Bi0.6Dy0.4VO4 has a 2.62 eV band gap.

Consider LaGaO₃, which has a band gap of 4.4 eV.

The band gap of TmVO₄ (3.7 eV) is narrower than that of CdTeO₃ (3.9 eV).

Ba₃S(GeOS₃) exhibits a band gap of 3.63 eV.

CaTiO₃'s band gap is 3.5 eV.